compound & method & value [GPa] \\
\hline
CeIn3 (Pm-3m, cubic, 0 K): antiferromagnetic to paramagnetic, Neel temperature suppressed to zero & experiment & 2.55 \\
AgO (P21/c): Lower bound of the pressure at which AgO undergoes its first-order structural transition on compression (applied pressure, not biaxial strain); the transition lies between 16.1 and 19.7 GPa & experiment & 16.1 \\
Bi2TeSe2 (R-3m, powder): approximate zero-pressure bulk modulus B0 of the R-3m phase, from an equation-of-state fit only to pressures below the c/a minimum near 6 GPa (B0' about 7), at room temperature & experiment & 33 \\
MgGeO3 (R-3): Bulk modulus of the GeO6 octahedron in ilmenite-type MgGeO3 under hydrostatic pressure (not uniaxial stress), -V dP/dV of the octahedron's volume; the octahedron shrinks on compression, and a smaller value means it shrinks faster & experiment & 268 \\
AgFeO2 (R-3m, 3R delafossite to HP1 monoclinic C2/c, 300 K): R-3m to C2/c (HP1), on compression & experiment & 6 \\
InSe (R3m, 3-layer polytype, powder, 295 K): Approximate pressure at which layered γ-InSe transforms to the rock-salt phase on compression at room temperature & experiment & 10 \\
AlH3 (R-3c, powder): Approximate bulk modulus -V dP/dV (positive: volume shrinks under pressure), from a Birch-Murnaghan fit to the volume of alpha-AlH3 compressed up to 7 GPa & experiment & 40 \\
BeTe (F-43m): Pressure at which zinc-blende BeTe transforms on compression to the NiAs (B8) structure, a reversible first-order transition (uncertainty ±5 GPa) & experiment & 35 \\